Table 9. Band gap of some solids
Material	E_g (eV)
Cs2Hg3S4	2.81
CsHgGdSe3	2.54
Cs2HgSn3S8	2.72
cesium antimony chloride (Cs3Sb2Cl9)	3.0
CsPbBr1.5Cl1.5	2.72
tetracesium lead hexabromide	3.9